Q: What static permittivity has been measured for Mn2SiO4 (Pnma, along b)?
A: 8.94.

Task: give the experimental result for AlN (P63mc, in the basal plane).
Answer: static permittivity 7.76

Q: What static permittivity has been measured for Bi12GeO20 (I23)?
A: 38.7.

Task: give the experimental result for Ba3V2O8 (R-3m, polycrystal).
Answer: static permittivity 15.6

Q: What static permittivity has been measured for BaWO4 (I41/a, powder)?
A: 8.4.

Task: give the experimental result for BiB3O6 (C2, alpha, monoclinic, along b, 300 K).
Answer: static permittivity 8.4

Task: give the experimental result for RbCl (Fm-3m, 4.2 K).
Answer: static permittivity 4.58

Task: give the experimental result for MgAl2O4 (Fd-3m, ceramic, cubic spinel).
Answer: static permittivity 8.14